The band gap is 0 eV for Cu6Sn5, 0.21 eV for Sn1.03Te, 0.95 eV for NaSnP and 2.4 eV for stannous iodide.